Table 2. Bandgap of some solids
Material	E_g (eV)
calcia (CaO)	7.0
Ba2La2Zn(WO6)2	3.75
calcium manganate	1.55
Cs2WO1.3Cl4.7	1.35
lutetium aluminum garnet (Lu3Al5O12)	7.0
calcium pyroantimonate (Ca2Sb2O7)	4.02